Table 1. Forbidden gap of some solids
Material	Eg (eV)
CeGa₂	0
GaAs0.25Sb0.75	0.68
LaCuGa₃	0
GaSe0.7Te0.3	1.79